Table 5. Band gap of some solids
Material	$E_g$ (eV)
Cd0.95Be0.05Te	1.64
vanadium dodecaberyllide (VBe12)	0
Be0.6Zn0.4O	5.01
BaZr0.999Bi0.001O3	4.9
BiGdO3	2.25
bismuth nickel oxide (BiNiO3)	1.1
TlBiP2Se6	1.23
BiB2O4F	4.43
BiOBr0.875I0.125	2.0
Bi1.1Sb0.9Te2S	0.36